Measured properties

Experiment gives ZrPd (Cm) a formation enthalpy of -123 kJ/mol.